| Material | Eg (eV) |
|---|---|
| CsZnGdTe3 | 2.12 |
| gadolinium fluorosulfide | 2.53 |
| CALGO (CaGdAlO4) | 4.5 |
| Cu3GdS3 | 1.62 |
| BaGdCuSe3 | 1.96 |
| GdBi2ClO4 | 2.34 |
| Gd2CCl2 | 0.39 |
| gadolinium orthoaluminate (GdAlO3) | 7.08 |
| gadolinium sesquichloride (Gd2Cl3) | 0.85 |
| GdBrH2 | 2.66 |